The energy gap is 0 eV for Nb2N, 0.7 eV for InN, 0 eV for CeN, 1.7 eV for Th3N4, 2.5 eV for NiC2(SN)2, 2.5 eV for MnGeN2, 3.4 eV for NdHfO2N, 3.0 eV for ThNF, 1.9 eV for LaTaO2N and 3.1 eV for Li0.1Zn0.9Ge1.1Ga0.9N3.